The conduction band of YSO lies about 6.69 eV above its valence band.

Another example is yttrium orthotantalate, with a band gap of 5.1 eV.

The band gap of B2OsY is 0 eV, as it is metallic.

Xenon possesses a band gap of around 9.3 eV.

The band gap of CsZn0.25W1.75O6 is about 3.5 eV.

What is the band gap of BaSrZnWO6? It is about 3.5 eV.